| Crystal | Gap (eV) |
|---|---|
| Ca3Ir4Ge13 | 0 |
| Y6Ge2.5S14 | 1.71 |
| LiGe2N3 | 4.16 |
| Ga2GeSnSe6 | 1.98 |
| Ag2GeO3 | 1.8 |
| AgInGeSe4 | 1.58 |
| Nb3Ge | 0 |
| CuLa3GeS7 | 2.57 |
| GeP | 0.9 |
| GeIrLa | 0 |